Measurements on Zr2Co0.688Ni0.312 (I4/mcm, 303 to 573 K) yield a linear thermal expansion coefficient of 9 10⁻⁶/K.